| Compound | Band gap (eV) |
|---|---|
| copper diphosphide | 1.55 |
| LaOCuSe | 2.8 |
| Cu0.55Ag0.4InTe2 | 0.89 |
| CsCe2CuSe4 | 1.55 |
| SrScCuS3 | 2.24 |
| Cu6GeWSe8 | 1.59 |
| copper(II) orthovanadate (Cu3V2O8) | 2.0 |
| ScCuS2 | 2.05 |
| CuBi2O4 | 1.75 |
| MgCu2 | 0 |